| Crystal | Bandgap (eV) |
|---|---|
| CeO2 | 3.2 |
| CuTaO3 | 2.23 |